La2GeS5 (P21/c) | lab-measured | unit cell 23.47 Å³ per atom
Zr0.006Hf0.994SiO4 (I41/amd) | lab-measured | unit cell a = 6.569 Å, c = 5.961 Å
ErMnO3 (Pnma, powder, 300 K) | lab-measured | unit cell c = 5.231 Å
Ba0.5Sr0.47Eu0.03Al2O4 (P63) | lab-measured | unit cell c = 8.606 Å